Measured properties

Ag (Fm-3m) | experimental | positron lifetime 131 ps
Si (Fd-3m) | experimental | positron lifetime 218 ps
CdTe (F-43m) | experimental | positron lifetime 287 ps
Fe3Al (Fm-3m, in slightly iron-rich Fe₇₆.₃Al₂₃.₇, at 20 °C) | experimental | positron lifetime 112 ps
PbSe (Fm-3m) | experimental | positron lifetime 220 ps
SiC (P63mc) | experimental | positron lifetime 140 ps
Au (Fm-3m) | experimental | positron lifetime 117 ps
Cd (P63/mmc) | experimental | positron lifetime 175 ps